Table 5. Band-gap energy of some solids
Material	Eg (eV)
CaPt₃P	0
LaCoPO	0
AgBi(PSe₃)₂	1.4
As0.19P0.81	0.2
FeSi₄P₄	1.18
RbTiPO₅	3.35